Values from experiment

Q: What magnetic order has been measured for As2EuRu2 (I4/mmm, of the Eu moments, by magnetisation measurements, at low temperature, for Eu)?
A: ferromagnetic.